CdSe (P63mc): Pressure coefficient dE/dP of the optical absorption edge (band gap) of CdSe in the wurtzite phase, below the rock-salt transition; positive means the edge moves to higher energy under compression by measurement -> value 3.7 1e-6 eV/bar